Trilithium bismuthide is known to have a band gap of 0.7 eV. For Ti₄MnBi₂, the band gap is zero. Another example is BiOBr0.625I0.375, with a band gap of 1.84 eV. How wide is the band gap in Bi₇O₅F₁₁? It's 4.05 eV. Sodium bismuthate(V) (NaBiO₃) possesses a band gap of approximately 2.6 eV. BiFeWO₆ exhibits a band gap of 2.35 eV. Cu₃BiS₃ (E_g = 1.2 eV) is a semiconductor. What is the band gap of Bi₃Ni? It has none, as it is a metal. Bismuth tellurium chloride (BiTeCl) possesses a band gap of about 0.7 eV. Bismuth disulfide has a 1.1 eV band gap.